Values from experiment

| formula | unit cell, experimental |
|---|---|
| CdSe (P63mc, film) | a = 4.29 Å, c = 7.03 Å |
| Gd2CuSe4O12 (P21/c) | 14.7 Å³ per atom |